Reported measurements

LiCrSi2O6 (P21/c, monoclinic clinopyroxene) by measurement -> magnetic order antiferromagnetic